With a gap of about 3.54 eV, CaMg2AlN3 is a wide-gap material.

CaPd2P2 is a metal, with no gap.